Table 3. Band gap of some solids
Material	E_g (eV)
Ba3Fe2O5Cu2S2	1.03
BaGa2Sb2	0.35
BaCuSF	3.2
LiBaF3	9.8
BaCu2S2	2.3
BaFe1.79Se3	0.3
BaCd2P2	1.46
BaMn2As2	0.86
Ba8Al2IrO14	0.7
BaCu3GaS4	2.2